Values from experiment

compound & method & elastic constant C46 [GPa] \\
\hline
SiO2 (C2/c) & experiment & 9.9 \\
Na0.968Ca0.032Al0.968Mg0.032Si2O6 (C2/c) & experiment & 14.6 \\